It takes approximately 1.8 eV to lift an electron across the band gap of Pb5S2I6. CdMo6S8 is a metal, with no band gap. With a band gap of 4.2 eV, MnC2(SN)2 is a wide-gap material. Ga4SnS7 has a band gap of approximately 3.1 eV. Lanthanum fluoride sulfide is a semiconductor with a band gap of 2.8 eV. Sr2Sb2S3O2 is known to have a band gap of 2.44 eV. The conduction band of Li4CdSn2S7 lies about 2.59 eV above its valence band. The conduction band of Tl3Bi3(PS4)4 lies 1.88 eV above its valence band. Iron arsenic sulfide (FeAsS) is a semiconductor. Its band gap is 0.78 eV. The accepted value for the band gap of sodium metathioantimonite (NaSbS2) is around 1.73 eV.